{"formula": "K2Al2Sb2O7 (P-3m1, 293 K)", "source": "experimental", "unit cell": "a = 5.633 Å, c = 8.045 Å, 17.00 Å³ per atom"}